PbTe is a narrow-gap material with a band gap of 0.31 eV.

The band gap of Hg2GeTe4 is around 0.4 eV.

Bi2TeO5 is known to have a band gap of 3.21 eV.

Eg(PbTe0.65Se0.35) = 0.3 eV.

Take the band gap of Cs2TeBr4I2 to be 1.73 eV.

For Se0.5Te0.5, Eg = 0.75 eV.

CrTe is a metal (Eg = 0 eV).

Sc6FeTe2 is a metal, with no band gap.

Ga2Te3 is a semiconductor. Its band gap is around 1.1 eV.

How wide is the band gap in TlFeTe2? It's 0.42 eV.